Consider CdGa2Se4, which has a bandgap of 2.43 eV.

What is the bandgap of Zn0.5Mg0.5Ga2O4? It is 4.75 eV.

The valence and conduction bands of CaGa2S4 are separated by 4.2 eV.

GaAs0.6P0.4 is characterized by a bandgap of 1.91 eV.

Rh2Ga9 is a metal (Eg = 0 eV).

Li0.5Zn0.5Ge1.5Ga0.5N3 is characterized by a bandgap of approximately 3.27 eV.

The conduction band of In0.99Ga0.01As lies about 0.41 eV above its valence band.

Ga0.85In0.15Se is a semiconductor with a bandgap of 1.89 eV.

Take the bandgap of In1.6Ga0.4HgSe4 to be around 1.69 eV.

ZnGa6Pb5S15 possesses a bandgap of approximately 2.32 eV.